Another example is cesium europium tribromide, with a bandgap of approximately 2.9 eV. Europous oxide is a semiconductor with a bandgap of around 1.12 eV. HgEuSnS4 has a bandgap of approximately 2.14 eV. The bandgap is 1.26 eV in Eu4O4Se3, against 0.3 eV in Eu(MgBi)2. The conduction band of EuV2BiO8 lies 2.64 eV above its valence band.